FeVO4 has a wider band gap (2.1 eV) than FeTe2 (0.92 eV). Fe2Ge2Yb has no band gap: it is a metal. How wide is the band gap in K2FeGe3Se8? It's 1.95 eV. Fe is a metal, with no band gap. For UFe2Si2, the band gap is zero.